Values from experiment

composition & method & value [1e-8 1] \\
\hline
Si (Fd-3m): Segregation coefficient of trace Mo during growth of silicon crystals: Mo concentration in the solid divided by that in the melt (far below 1 means the crystal rejects Mo) & experiment & 4.5 \\